For Cu2.06Zn1.02Ge0.57Si0.41Se4, Eg = 1.54 eV.

Ag5Zn8 is a metallic conductor, and has no band gap.

The accepted value for the band gap of Zn3WN4 is approximately 4.0 eV.

The band gap of Zn(IO3)2 is around 3.9 eV.